Bandgap
- CaGa2S4: 4.2 eV
- CsAgCdS2: 2.42 eV
- La2O2SO4: 5.3 eV
- TlGaS2: 2.45 eV
- CuBS2: 3.61 eV
- Bi2Te2S: 0.22 eV